Experimental results

[experimental] KB2SbO6 (Cc, 293 K): unit cell = 12.15 Å³ per atom
[experimental] MgCO3 (R-3c): unit cell = a = 4.634 Å, c = 15.018 Å, 9.31 Å³ per atom
[experimental] Cs2HfCu3F12 (R-3m, 295 K): unit cell = a = 7.163 Å, c = 20.49 Å
[experimental] Cr2FeO4 (Fd-3m): unit cell = a = 8.377 Å, 10.50 Å³ per atom
[experimental] In3S4 (Fd-3m): unit cell = a = 10.724 Å, 22.02 Å³ per atom
[experimental] La2NaRuO6 (P21/c, powder, monoclinic double perovskite, P21/n setting, 4 K): unit cell = a = 5.596 Å, b = 5.91 Å, c = 8.001 Å
[experimental] H12C10Br6N4O (Fdd2, 293 K): unit cell = a = 12.123 Å, b = 48.809 Å, c = 6.262 Å, 14.04 Å³ per atom
[experimental] RbNdSe2 (R-3m, 153 K): unit cell = a = 4.323 Å, c = 23.67 Å
[experimental] In2S3 (I41/amd, 293 K): unit cell = a = 7.62 Å, c = 32.36 Å, 23.49 Å³ per atom
[experimental] As4S5 (P21/m): unit cell = 25.17 Å³ per atom
[experimental] Ho4FeGa12 (Im-3m): unit cell = a = 8.508 Å
[experimental] H16Ru3C6Cl6O14 (P-1): unit cell = 13.11 Å³ per atom
[experimental] ErCuSeO (P4/nmm): unit cell = a = 3.856 Å
[experimental] C7H5ClO2 (P-1, 150 K): unit cell = 11.03 Å³ per atom
[experimental] NdP (Fm-3m): unit cell = a = 5.838 Å, 24.87 Å³ per atom
[experimental] Li7Sn3 (P21/m): unit cell = 18.36 Å³ per atom
[experimental] Bi0.93La0.07FeO3 (R3c): unit cell = a = 5.579 Å, c = 13.83 Å
[experimental] H5C2N2O (P212121, 150 K): unit cell = a = 5.492 Å, b = 7.402 Å, c = 17.508 Å, 8.90 Å³ per atom
[experimental] LaFe0.75Ni0.25O3 (Pnma, orthorhombic perovskite, Pbnm setting, 300 K): unit cell = a = 5.533 Å, b = 5.513 Å, c = 7.825 Å
[experimental] Ca2H2S2O7 (Pbcn): unit cell = a = 10.663 Å, b = 6.484 Å, c = 9.812 Å, 13.05 Å³ per atom
[experimental] Cd3As2O8 (P21/c): unit cell = 13.91 Å³ per atom
[experimental] K2In3CuSe6 (C2/c, 293 K): unit cell = 28.88 Å³ per atom
[experimental] NaH5SO4 (P21/c): unit cell = 10.71 Å³ per atom
[experimental] Sr2FeCoO6 (I4/m, powder, tetragonal double perovskite, Fe/Co antisite disorder): unit cell = a = 5.461 Å, c = 7.711 Å